For Nb₅GaSn₂, the bandgap is zero.

PbFe0.5Nb0.5O3 exhibits a bandgap of 2.67 eV.

Nb₃As is a metallic conductor, and has no bandgap.

It takes 3.77 eV to lift an electron across the bandgap of BaNb₂O₆.